Cs₂Au₂I₆
Bandgap: 1.31 eV

CsSnCl0.3Br2.7
Bandgap: 1.87 eV

CsF
Bandgap: 9.9 eV

Cs₂HgSe₂(H₂O)₂
Bandgap: 2.4 eV

CsInTe₂
Bandgap: 2.16 eV

CsEuCl₃
Bandgap: 2.91 eV